The band-gap energy is 0.14 eV for TaS3, 2.58 eV for Tl3NbS4, 2.6 eV for PrSF, 3.2 eV for FeC2(SN)2, 1.94 eV for BaHf0.54Zr0.46S3 and 2.45 eV for Cu2CdSiS4.